Sn (white) is a metal, with no band gap.

For Ge0.946Sn0.054, the band gap is approximately 0.61 eV.